| Material | Band gap (eV) |
|---|---|
| Ni | 0 |
| YNiGe3 | 0 |